It takes 4.14 eV to lift an electron across the band gap of magnesium thioaluminate (MgAl2S4).

What is the band gap of Mo6S6Br2? It has none, as it is a metal.

It takes 2.62 eV to lift an electron across the band gap of Zn2In2S5.

BaAu2S2 exhibits a band gap of around 2.49 eV.

What is the band gap of PbGa2GeS6? It is approximately 2.37 eV.

Another example is Cu2MgSiS4, with a band gap of around 3.2 eV.

Re6S8Br2 is known to have a band gap of 1.7 eV.

Rb3Ta2AsS11 is a semiconductor whose band gap is around 2.21 eV.

Arsenic trisulfide (As2S3) has a band gap of about 2.5 eV.

RbCuTeS3 is a semiconductor with a band gap of approximately 1.95 eV.